Reported measurements

formula	value (measured) [A^3]
KBe2BO3F2 (R32, powder, 295 K): Volume of the hexagonal cell (six formula units) of the R-3c polymorph of KBe2BO3F2, at ambient pressure and room temperature; the R32 phase measured in the same work has 316.0 A^3 for three formula units	630.6